The energy gap is 1.82 eV for Ba2As1.25Sb0.75S5, 0 eV for USb2, 1.84 eV for SbSI and 2.4 eV for TiIrSb.